Measured properties

In the laboratory, HoNiC2 (Amm2) shows a unit cell of a = 3.53 Å, b = 4.486 Å, c = 6.014 Å, 11.90 Å³ per atom.